For Cu2BaSiSe4, Eg = 2.62 eV.

For Ba0.5Sr0.5Nb2O6, Eg = 3.4 eV.

Take the band gap of BaZnGeSe4 to be 2.46 eV.

With a band gap of 4.28 eV, Ba2InO3F is a wide-gap material.